The band gap is 1.46 eV for CuGa0.75In0.25Se2, 3.5 eV for zinc aluminum selenide, 1.58 eV for Re₆Se₈Cl₂ and 1.63 eV for CsAgSe₄.